With a gap of around 2.01 eV, Ca5As2(NH)2 is a semiconductor. The conduction band of Cs4HgSe4HO0.5 lies 1.7 eV above its valence band. Na2H3C3N3O4 exhibits a gap of approximately 5.06 eV. What is the gap of LaH2? It has none, as it is a metal. The accepted value for the gap of C26H16 is about 1.4 eV. For C16H22Cl6F2N2Sn, $E_g$ = 4.24 eV.